The bandgap of ReSi is 0 eV, as it is metallic.

The bandgap in KCeSiS4 amounts to around 2.68 eV.

UAu2Si2 is a metallic conductor, and has no bandgap.

Mo5Si3 has no bandgap: it is a metal.

La3Ni4Si4 has a bandgap of 0 eV. It is a metal.

The bandgap of Si (1.12 eV) is narrower than that of SrSi6N8 (3.6 eV).

CaGaSi has no bandgap: it is a metal.

LaNiSi is a metal, with no bandgap.

Ba3SiO is characterized by a bandgap of 0.62 eV.